With a band gap of around 1.4 eV, Cu2Tl2SnS4 is a semiconductor. InCuSnS4 is a semiconductor. Its band gap is approximately 1.52 eV. The band gap of Cu0.68Ag0.3InTe2 (0.9 eV) is narrower than that of CuBi(PSe3)2 (1.2 eV).